Measured properties

[measured] CeCo2P2 (I4/mmm, powder, 2 K): unit cell = a = 3.89 Å, c = 9.53 Å